Experiments find that Nb0.56Mo0.44 (Im-3m, 298 K) has an elastic constant C11 of 336 GPa.